For uranium dialuminide (UAl2), the bandgap is zero.

What is the bandgap of AlNiU? It has none, as it is a metal.

Lithium aluminum diselenide (LiAlSe2) is a wide-gap material with a bandgap of about 3.6 eV.

The bandgap of NdAl4Ge2Au is 0 eV, as it is metallic.

Al2NpPd5 is metallic, so its bandgap is 0 eV.

AlGe2 is a metal (E_g = 0 eV).

The bandgap of Al2La is 0 eV, as it is metallic.

For YAl2Si2, the bandgap is zero.

The bandgap of Sr3AlSb3 (0.7 eV) is narrower than that of aluminum trifluoride (11.0 eV).